Fe0.4Ni0.6 (Fm-3m) by measurement -> unit cell a = 3.574 Å
C10H12N2 (P-1, 100 K) by measurement -> unit cell a = 5.55 Å, b = 7.926 Å, c = 9.992 Å